Some typical values of the forbidden gap are 2.56 eV for Ag2CdSiS4, 2.35 eV for Rb6Ta4S25, 2.3 eV for NaInS2, 3.0 eV for LaGaS2O, 2.15 eV for Na8Eu2(Ge2S6)2, 2.04 eV for Tl6SI4, 3.93 eV for Na2Ga2SiS6, 3.0 eV for Rb4GeP4S12, 0 eV for Mo6S8Tb and 0 eV for PtSbS.